The band gap is 3.34 eV for Ba1.25Sr0.75ZnWO6, 3.1 eV for SrY2S4, 0 eV for strontium iron molybdenum oxide, 1.8 eV for Sr2Ti0.6Mn0.4O4, 1.0 eV for strontium boride and 4.1 eV for strontium sulfide (SrS).